Bandgap
- BaGdCuSe₃: 1.96 eV
- GdMnO₃: 1.2 eV
- CsZnGdTe₃: 2.12 eV
- Gd₃Ga₃Al₂O₁₂: 5.96 eV
- Gd₂CCl₂: 0.39 eV
- Gd₃Sc₂Ga₃O₁₂: 6.4 eV
- GdPt₃Si: 0 eV
- CsHgGdSe₃: 2.54 eV
- CdGeAs₂: 0.53 eV
- Ge₅Ir₃Y₂: 0 eV